Values from experiment

Sb2Te3 (R-3m): Pressure coefficient dω/dP of the upper A1g Raman mode (165.0 cm-1, the highest mode) under hydrostatic pressure, linear fit from ambient pressure to about 3.5 GPa at room temperature; positive means the mode stiffens | lab-measured | value 3 cm-1/GPa
Cr2CdSe4 (Fd-3m, 300 K): Slope of the highest F2g Raman mode's frequency (219 cm-1 at 1 bar) with hydrostatic pressure up to 10 GPa at room temperature; positive means that compression stiffens it | lab-measured | value 4.9 cm-1/GPa
C4H10N2O4 (P212121): Rise in wavenumber per GPa of hydrostatic pressure of the 888 cm-1 C-C stretching Raman mode of L-asparagine monohydrate (linear fit below 2.1 GPa, a range that spans transitions reported at about 0.1, 0.6 and 1.3 GPa; positive = stiffening) | lab-measured | value 2.3 cm-1/GPa
AlN (P63mc, film): Change in the E2(low) Raman frequency of AlN per GPa of biaxial stress in the (0001) plane, tensile stress positive; a positive value means that tension stiffens the mode | lab-measured | value 1.1 cm-1/GPa